Table 3. Bandgap of some solids
Material	E_g (eV)
C8H22N2O20	4.01
zinc ferrite	1.9